Ca5In2Sb6 has a band gap of about 0.64 eV. The band gap of PrPt2B2C is 0 eV, as it is metallic.